Take the bandgap of ZrV2O7 to be around 2.05 eV. ZrGe has a bandgap of 0 eV. It is a metal. ZrS is a metal, with no bandgap. For Zr4Rh2O, the bandgap is zero.